Calcium difluoride (CaF2) is characterized by a band gap of 12.0 eV. Take the band gap of calcium magnesium silicide (CaMgSi) to be around 0.26 eV. Ca3GeO has a 0.8 eV band gap. Calcium magnesium nitride (CaMg2N2) is characterized by a band gap of around 3.2 eV.